How wide is the bandgap in Bi0.3Sb1.7Te3? It's around 0.2 eV. The valence and conduction bands of NaBi(WO₄)₂ are separated by approximately 3.47 eV. TlBiP₂S₆ exhibits a bandgap of approximately 1.81 eV. For TlBiP₂Se₆, E_g = 1.23 eV. The bandgap of SnBi₂S₄ is 0.54 eV. The bandgap of Bi₂Ir is 0 eV, as it is metallic.